Ba2SrSc2Cu2S2O5's bandgap is 3.12 eV.

The accepted value for the bandgap of ThTeO is 1.45 eV.

How wide is the bandgap in barium borate (BaB2O4)? It's about 6.2 eV.

It takes about 2.3 eV to lift an electron across the bandgap of GeFe2O4.

Dy4Ti(SeO)4 and Ga1.4In0.6O3 have bandgaps of 0.31 and 3.98 eV, respectively.

The valence and conduction bands of Bi5O7I are separated by 2.59 eV.

How wide is the bandgap in cadmium metastannate? It's about 3.0 eV.

Lu0.5Dy0.5VO4 possesses a bandgap of 3.64 eV.

BaPb0.75Bi0.25O3 is a metallic conductor, and has no bandgap.